SmTaO4 is known to have a band gap of 3.68 eV. Consider Ba2ScTaO6, which has a band gap of about 4.66 eV.